Experimental results

MoSe2 (P63/mmc, powder): Highest Ta fraction x at which Mo1-xTaxSe2 annealed at 1000 C keeps the 2H stacking of MoSe2, with x sampled in steps of 0.1; from x = 0.3 to 0.9 the solid solution has 3R stacking by measurement -> value 0.2 Ta fraction x